Al(FeB)₂ has no bandgap: it is a metal.

HfB₂ is a metal, with no bandgap.

ErB₄Rh₄ is metallic, so its bandgap is 0 eV.

UIr₃B₂ is a metal ($E_g$ = 0 eV).